{"formula": "GdMnO3 (Pnma)", "source": "measured", "unit cell": "a = 5.866 Å, b = 7.431 Å, c = 5.318 Å, 11.59 Å³ per atom"}
{"formula": "As2Te3 (C2/m, powder, 300 K)", "source": "measured", "unit cell": "a = 14.342 Å, b = 4.016 Å, c = 9.89 Å"}
{"formula": "YSF (P63/mmc)", "source": "measured", "unit cell": "a = 4.051 Å, c = 16.67 Å, 19.75 Å³ per atom"}
{"formula": "Tl3CO3F (P21/m)", "source": "measured", "unit cell": "18.27 Å³ per atom"}
{"formula": "C7H12N2O3 (P-1, 173 K)", "source": "measured", "unit cell": "8.86 Å³ per atom"}
{"formula": "Ta4Ti3Cr (Im-3m)", "source": "measured", "unit cell": "a = 3.246 Å"}
{"formula": "Ga1.7Fe0.3O3 (C2/m, monoclinic beta)", "source": "measured", "unit cell": "b = 3.059 Å"}
{"formula": "Li(CO)2 (C2/m, powder, 295 K)", "source": "measured", "unit cell": "a = 7.107 Å, b = 9.563 Å, c = 3.297 Å"}
{"formula": "RbLu3F10 (Cmce)", "source": "measured", "unit cell": "a = 8.435 Å, b = 13.182 Å, c = 16.013 Å, 15.90 Å³ per atom"}
{"formula": "H10C2S2I2N4O (Pccn, 120 K)", "source": "measured", "unit cell": "a = 5.106 Å, b = 16.381 Å, c = 13.322 Å, 13.27 Å³ per atom"}
{"formula": "La2MgTiO6 (P21/c)", "source": "measured", "unit cell": "12.10 Å³ per atom"}
{"formula": "TbNb6Sn6 (P6/mmm, 293 K)", "source": "measured", "unit cell": "a = 5.765 Å, c = 9.539 Å, 21.12 Å³ per atom"}
{"formula": "K2FeH12S2O14 (P21/c, 295 K)", "source": "measured", "unit cell": "10.69 Å³ per atom"}
{"formula": "Mn2Hg5 (P4/mbm)", "source": "measured", "unit cell": "a = 9.758 Å, c = 2.998 Å, 20.39 Å³ per atom"}
{"formula": "Ca2PdGe3 (P6/mmm)", "source": "measured", "unit cell": "a = 8.488 Å, c = 4.191 Å"}
{"formula": "VInTe2O8 (P21/c, 200 K)", "source": "measured", "unit cell": "14.09 Å³ per atom"}
{"formula": "Sr2LiInB4O10 (P21/c)", "source": "measured", "unit cell": "11.30 Å³ per atom"}
{"formula": "CaFeF5 (P21/c)", "source": "measured", "unit cell": "a = 5.492 Å, b = 10.076 Å, c = 7.599 Å"}
{"formula": "Bi1.5Mg0.375Fe0.375Ta1.5O7 (Fd-3m, cubic pyrochlore)", "source": "measured", "unit cell": "a = 10.51 Å"}
{"formula": "Sc3InC (Pm-3m, powder)", "source": "measured", "unit cell": "a = 4.54 Å"}
{"formula": "TaFe1.7V0.3 (P63/mmc)", "source": "measured", "unit cell": "a = 4.862 Å, c = 7.924 Å"}
{"formula": "AlH16SNO15 (P-1, 296 K)", "source": "measured", "unit cell": "8.77 Å³ per atom"}
{"formula": "Ti3Al0.4Sn0.6C2 (P63/mmc)", "source": "measured", "unit cell": "a = 3.11 Å, c = 18.612 Å"}
{"formula": "La3In (Pm-3m)", "source": "measured", "unit cell": "a = 5.085 Å, 32.88 Å³ per atom"}
{"formula": "Cs3CoCl5 (I4/mcm)", "source": "measured", "unit cell": "a = 9.123 Å, c = 14.499 Å, 33.52 Å³ per atom"}
{"formula": "La0.7Y0.3TaO2N (Imma, orthorhombic perovskite, Imma setting)", "source": "measured", "unit cell": "a = 5.704 Å, b = 8.091 Å, c = 5.671 Å"}
{"formula": "ZrV2 (Fd-3m)", "source": "measured", "unit cell": "a = 7.45 Å, 17.23 Å³ per atom"}
{"formula": "Na2P2H12C2NClO8 (P21/m, 298 K)", "source": "measured", "unit cell": "10.29 Å³ per atom"}
{"formula": "SmScSi (I4/mmm)", "source": "measured", "unit cell": "a = 4.255 Å, c = 15.56 Å, 23.48 Å³ per atom"}
{"formula": "Mn1.84Al0.32Si0.84S4 (Pnma)", "source": "measured", "unit cell": "b = 7.396 Å, c = 5.928 Å"}
{"formula": "Pb0.16Sn0.74Mn0.10Te (Fm-3m)", "source": "measured", "unit cell": "a = 6.31 Å"}
{"formula": "SnH8C2Br3N (Pbca)", "source": "measured", "unit cell": "a = 12.169 Å, b = 12.309 Å, c = 12.309 Å, 15.36 Å³ per atom"}